Band-gap energy
- Nb3B4: 0 eV
- La3Ga5.5Nb0.5O14: 3.95 eV